Measured properties

Experiment gives Fe0.3336Pt0.6664 (Pm-3m) a unit cell of a = 3.85 Å.

Experiments find that C7H12Cl6N6O6 (C2, 295 K) has a unit cell of 12.3 Å³ per atom.

Experiment gives Sn2SbSe2I3 (Cmcm) a unit cell of c = 17.22 Å.

Experiment gives CoFeMnSi (F-43m, powder, 300 K) a unit cell of a = 5.65 Å.

Experiment gives RbCN (Cc, powder, 4 K) a unit cell of a = 7.8 Å, b = 4.88 Å, c = 9.53 Å.

Experiments find that K2Na2Sm4Nb2O13 (C2/c, 294 K) has a unit cell of 15.0 Å³ per atom.

Experiment gives Ge0.912Sn0.088 (Fd-3m) a unit cell of a = 5.73 Å.

Experiment gives Y2In (P63/mmc) a unit cell of a = 5.37 Å, c = 6.79 Å, 28.3 Å³ per atom.

Experiments find that Na0.5Ca0.5Cu3Ru4O12 (Im-3, 295 K) has a unit cell of a = 7.41 Å.

Experiments find that NaTiSi2O6 (P-1, 140 K) has a unit cell of 10.9 Å³ per atom.

Experiment gives Tb3ONSe2 (C2/m) a unit cell of a = 15.49 Å, b = 3.92 Å, c = 9.69 Å.

Experiments find that SmGe2Ru2 (I4/mmm) has a unit cell of a = 4.23 Å, c = 9.93 Å, 17.8 Å³ per atom.

Experiment gives Hf5Ga3 (P63/mcm) a unit cell of a = 7.96 Å, c = 5.68 Å, 19.5 Å³ per atom.

Experiments find that Cu2WS4 (P-42m, powder) has a unit cell of a = 5.42 Å, c = 5.23 Å.

Experiments find that RbOs2O6 (F-43m, beta-pyrochlore, non-centrosymmetric cubic, 300 K) has a unit cell of a = 10.12 Å.

Experiment gives B3H5 (P21/c) a unit cell of 9.1 Å³ per atom.

Experiment gives YVO3 (Pnma, powder, 295 K) a unit cell of a = 5.6 Å, b = 7.57 Å, c = 5.28 Å.

Experiment gives Zn3FeO4 (P63mc) a unit cell of a = 3.25 Å, c = 5.24 Å.

Experiments find that CoP3 (Im-3) has a unit cell of a = 7.71 Å, 14.3 Å³ per atom.

Experiment gives Cd0.97Ni0.03O (Fm-3m, film) a unit cell of a = 4.68 Å.

Experiment gives Pr2CuO4 (I4/mmm, powder, 298 K) a unit cell of a = 3.96 Å, c = 12.22 Å.

Experiments find that Li2Pd (P6/mmm) has a unit cell of a = 4.23 Å, c = 2.73 Å, 14.1 Å³ per atom.

Experiments find that SrAl2O4 (P21) has a unit cell of 13.7 Å³ per atom.

Experiments find that K5NaP3H3O12 (Pna21, 100 K) has a unit cell of a = 22.4 Å, b = 9.98 Å, c = 5.82 Å, 13.6 Å³ per atom.